## LiZnP (F-43m, powder)
Experimental results
unit cell: a = 5.751 Å

## Ca2NiWO6 (P21/c, powder)
Experimental results
unit cell: a = 5.405 Å

## V2CoH4C4N2O6 (Pnna, 293 K)
Experimental results
unit cell: a = 10.279 Å, b = 11.564 Å, c = 7.482 Å, 11.70 Å³ per atom

## Cu8.996Pd1.04Sn2.964 (P63/m)
Experimental results
unit cell: a = 7.377 Å, c = 7.947 Å